Experiment gives PrMg (Pm-3m) a unit cell of a = 3.88 Å, 29.3 Å³ per atom.

Experiment gives RePbClO4 (Pmn21, 173 K) a unit cell of a = 5.68 Å, b = 9.44 Å, c = 4.47 Å, 17.1 Å³ per atom.

Experiment gives LaGe2Pt (Cmcm) a unit cell of a = 4.38 Å, b = 17.19 Å, c = 4.39 Å.

Experiment gives Cu2SnHgSe4 (I-42m) a unit cell of a = 5.83 Å, c = 11.42 Å, 24.2 Å³ per atom.

Experiment gives Fe2.9Nd0.1O4 (Fd-3m, doped, cubic spinel, 300 K) a unit cell of a = 8.46 Å.

Experiments find that NO2 (Im-3, 100 K) has a unit cell of a = 7.75 Å, 12.9 Å³ per atom.

Experiments find that K2SbF5 (Cmcm) has a unit cell of a = 6.24 Å, b = 13.67 Å, c = 6.49 Å, 17.3 Å³ per atom.

Experiment gives C12H12Br4CuN2 (P-1, 120 K) a unit cell of a = 6.24 Å, b = 7.46 Å, c = 9.59 Å.

Experiments find that CeRhIn5 (P4/mmm, tetragonal HoCoGa5 type) has a unit cell of a = 4.65 Å, c = 7.54 Å.

Experiments find that FeBiO3 (R3c, powder, 295 K) has a unit cell of a = 5.57 Å, c = 13.85 Å.

Experiments find that U2CrN3 (Immm, powder) has a unit cell of a = 3.31 Å.

Experiments find that SiO2 (C222) has a unit cell of a = 16.42 Å, b = 20.05 Å, c = 5.05 Å, 17.3 Å³ per atom.

Experiment gives MnSO4 (Cmcm) a unit cell of a = 5.27 Å, b = 8.05 Å, c = 6.85 Å, 12.1 Å³ per atom.

Experiment gives Pr4CdNi (F-43m, powder) a unit cell of a = 13.9 Å.

Experiments find that Y7FeI12 (R-3) has a unit cell of a = 15.35 Å, c = 10.66 Å.

Experiments find that Co3P4H20C4N2O12 (C2/c, 293 K) has a unit cell of 11.1 Å³ per atom.